| Material | Band gap (eV) |
|---|---|
| CoNb3S6 | 0 |
| BaGa2SiS6 | 3.75 |
| YTOS | 1.9 |
| Ba3Zr2S7 | 1.28 |
| Hf3SeS5 | 1.73 |
| BaCu3InS4 | 2.02 |
| ditin trisulfide (Sn2S3) | 1.1 |
| HgTlS2 | 1.28 |
| KSbS2 | 1.67 |
| ScMo6S8 | 0 |